Bandgap
- Nb3Se12I: 0.2 eV
- Li2Nd2Ti3O10: 3.65 eV
- NdNiO3: 0.2 eV
- neodymium (Nd): 0 eV